Table 4. Band gap of some solids
Material	$E_g$ (eV)
CeZn₃P₃	0.37
WO₂Cl₂	2.8
CsPb2Cl3.57Br1.43	4.1
SrBiClO₂	3.5
Pb₅(VO₄)₃Cl	2.99
La₃WO₆Cl₃	3.84
LiCl	9.4
CsSnCl₃	2.8
TlCl	3.2
Hg₇InS₆Cl₅	2.54